The gap of ErMn6Sn6 is 0 eV, as it is metallic. It takes 2.8 eV to lift an electron across the gap of Mg3N2.